Table 5. Band gap of some solids
Material	E_g (eV)
dicesium telluride	3.3
Cs2Sn2S6	2.44
Cs3Bi2I6Br3	2.05
cesium hexabromoplatinate (Cs2PtBr6)	1.88
CsHfCuS3	1.7
CsSn0.28Ge0.72Br3	2.3